- Cs4PbI6 (R-3c, powder, diffuse reflectance, 295 K): optical gap (experimental) 3.06 eV